| Crystal | $E_g$ (eV) |
|---|---|
| Sr3SiO | 0.84 |
| BaBiClO2 | 3.71 |
| AgIn(WO4)2 | 3.12 |
| Sn3PO5F | 3.62 |
| Ti(SnO2)2 | 1.5 |
| Ti0.9375V0.0625O2 | 2.91 |
| Hg2Nb2O7 | 1.8 |
| LiNb0.3Ta0.7O3 | 4.09 |
| Ge(SeO3)2 | 5.27 |
| Zn2TiO4 | 3.44 |